| composition | value [%], experimental |
|---|---|
| Re (P63/mmc, (0001) face): Change in the spacing between the third and fourth atomic layers of the clean Re(0001) surface, relative to the bulk spacing of 2.23 Å (negative is a contraction; uncertainty ±1%) | -1.7 |
| InSb (F-43m, film): Share of N atoms on substitutional rather than interstitial sites in as-grown InSb(1-x)N(x) with roughly 2 to 2.6% N, from ion channelling (a lower bound) | 85.7 |
| CuPd (Pm-3m): Lattice expansion of bcc (B2) Pd-Cu on partial substitution with 2.3 at% Ag (Pd45.8Cu51.9Ag2.3), relative to the Ag-free Pd-Cu alloy; positive means a larger lattice | 0.11 |
| Ru (P63/mmc, powder): Relative increase of the axial ratio c/a of hcp Ru on quasi-hydrostatic compression from ambient pressure to 150 GPa at room temperature; positive means c/a rises towards the ideal value | 0.6 |
| GeTe (R3m, powder): Approximate total relative increase of the hexagonal a lattice constant on warming from 25 K to 300 K in rhombohedral GeTe with 50% of the Te replaced by Se; the same figure is reported for 0% and 20% Se, so Se hardly changes the in-plane expansion | 0.4 |
| Ru (P63/mmc, surface, (100) face, hcp, 430 K): d23 expansion relative to bulk spacing, clean short termination | 2.5 |
| GeO2 (Pbcn, powder, 300 K): Volume reduction on going from Pnnm (CaCl2-type) to Pbcn (alpha-PbO2-type) GeO2, from measured 300 K equations of state evaluated at an assumed transition pressure of 36 GPa; positive means that Pnnm has the larger volume per formula unit | 1.9 |
| BaZnAsF (P4/nmm, powder): Decrease of the lattice constant c (stacking axis) from ambient pressure to 17.5 GPa of all-round (not uniaxial) pressure at room temperature, in percent; positive means contraction | 9.4 |
| V2Zn2O7 (C2/c, powder): Approximate reduction of the unit-cell volume of alpha-Zn2V2O7 (C2/c) between ambient pressure and 0.5 GPa of hydrostatic pressure at room temperature (positive means the cell shrinks) | 1 |
| Cu (Fm-3m): Local lattice expansion around a dilute substitutional Pd atom in Cu: increase of the Pd-Cu nearest-neighbour distance over the Cu-Cu distance in pure Cu (positive means longer) | 2 |